Experimental results

[lab-measured] Th3N4 (R-3m, 298 K): formation enthalpy = -1290 kJ/mol
[lab-measured] SrI2 (Pbca): formation enthalpy = -562 kJ/mol